Sr2SnO4
Band gap: 4.6 eV

NaSnAsS4
Band gap: 2.17 eV

SnMo6Se8
Band gap: 0 eV

SrSnO3
Band gap: 4.16 eV

Cs2SnCl4.25Br1.75
Band gap: 3.77 eV

Si0.096Ge0.882Sn0.022
Band gap: 0.74 eV

Bi12SnO20
Band gap: 2.86 eV

La3Ir4Sn13
Band gap: 0 eV

KSnAs
Band gap: 0.65 eV

SnSe2
Band gap: 1.0 eV